CeRh₂ has no bandgap: it is a metal. CaCe₂S₄'s bandgap is about 2.15 eV.